Values from experiment

## EuTe (Fm-3m, film, rock salt, optical transmittance)
Measured results
band gap: 2.3 eV

## AgBiI4 (Fd-3m, UV-vis absorption)
Measured results
band gap: 1.7 eV

## GaFeO3 (R3c, film, rhombohedral, UV-vis absorption)
Measured results
band gap: 2.3 eV

## CdTe (F-43m, film, photoluminescence, 4.5 K)
Measured results
band gap: 1.6 eV